Mo0.5Tc0.5
Energy gap: 0 eV

molybdenum nickel boride (Mo2NiB2)
Energy gap: 0 eV

molybdenum digermanide (MoGe2)
Energy gap: 0 eV

Ni2Mo3O8
Energy gap: 1.7 eV

AlMo3
Energy gap: 0 eV

LaMo6Se8
Energy gap: 0 eV

Y2Mo4O15
Energy gap: 3.5 eV

Dy2Mo2O7
Energy gap: 0.17 eV

Mo0.8Rh0.2
Energy gap: 0 eV

Mo3C2
Energy gap: 0 eV